| Compound | Bandgap (eV) |
|---|---|
| Nb3As | 0 |
| RbZn4As3 | 0.58 |
| B12As2 | 3.47 |
| AsSBr | 2.5 |